Measured properties

When Nb3Ag2TeS6 (P-62m, 100 K) is measured, the unit cell is a = 5.72 Å, c = 8.223 Å.
When CaPH5O6 (Cc, 150 K) is measured, the unit cell is 9.37 Å³ per atom.
Researchers measured Fe2.76Al0.07O4 (Fd-3m) and found that its unit cell is a = 8.374 Å.
When ReH4NO4 (I41/a, 60 K) is measured, the unit cell is a = 6.002 Å, c = 12.403 Å, 11.17 Å³ per atom.
When MnSeO4 (Pnma, powder) is measured, the unit cell is b = 7.027 Å.
Researchers measured LiScP2O7 (P21) and found that its unit cell is 12.46 Å³ per atom.
Researchers measured C12H20N14Ni (P-1, 173 K) and found that its unit cell is 8.87 Å³ per atom.
Researchers measured Ca3In2As4 (Pnnm) and found that its unit cell is a = 6.595 Å.
When NdCdAsO (P4/nmm) is measured, the unit cell is c = 9.123 Å.
Researchers measured Li5ReO6 (P3112) and found that its unit cell is a = 5.034 Å, c = 14.141 Å, 8.62 Å³ per atom.
Researchers measured CuH10C4O6 (P21/c, 292 K) and found that its unit cell is 9.54 Å³ per atom.
Researchers measured Rb3Nb2S11 (P21/c) and found that its unit cell is 27.43 Å³ per atom.
When LiCuCoF6 (P42/mnm) is measured, the unit cell is a = 4.609 Å, c = 3.105 Å.
Researchers measured U3O8 (Amm2, alpha, orthorhombic, C2mm setting, 300 K) and found that its unit cell is a = 6.715 Å, b = 11.96 Å, c = 4.15 Å.
Researchers measured Cu3Pd (P4/mmm) and found that its unit cell is a = 3.697 Å, c = 3.659 Å, 12.50 Å³ per atom.
When C10H12N2O4 (P-1, 294 K) is measured, the unit cell is a = 4.954 Å, b = 6.419 Å, c = 8.418 Å.